Ag2SnSe3's band gap is approximately 0.81 eV. What is the band gap of Cs2SnCl5.11Br0.89? It is around 4.42 eV. With a band gap of 2.4 eV, Rb2Hg3Sn2S8 is a semiconductor. For CsSnIBr2, Eg = 1.65 eV. Triniobium tin has no band gap: it is a metal. Take the band gap of SnS0.1Se0.9 to be 0.86 eV.